LaWN3
Gap: 1.2 eV

LaScO3
Gap: 6.0 eV

LaNi12B6
Gap: 0 eV

La2S3
Gap: 2.8 eV